The energy gap is 2.88 eV for Y₃GaS₆, 2.56 eV for Ce₆Si₄S₁₇, 4.6 eV for Gd₂SO₂, 0.88 eV for HfS1.81Te0.19, 2.0 eV for SnIn₄S₈, 0.36 eV for Bi1.1Sb0.9Te2S, 0.65 eV for PdSSe, 1.4 eV for MoWS₄, 1.8 eV for AgIn₅S₈ and 1.7 eV for KHfCuS₃.